Gd₂MoO₆ has a wider bandgap (3.28 eV) than AgBiSeO (0.95 eV).

With a bandgap of about 4.5 eV, CaGdAlO₄ is a wide-gap material.

Take the bandgap of Na₂Ta₄O₁₁ to be around 4.3 eV.

The bandgap of Sr₂Co(BO₃)₂ is around 3.5 eV.

How wide is the bandgap in Ba₃Zn₆(TeO₆)(Si₂O₇)₂? It's around 4.4 eV.

Sr₃SiO has a bandgap of about 0.84 eV.

V₂Zn₃O₈ possesses a bandgap of 2.96 eV.

Another example is SbNbO₄, with a bandgap of 3.1 eV.

How wide is the bandgap in Y₂Mo₄O₁₅? It's 3.5 eV.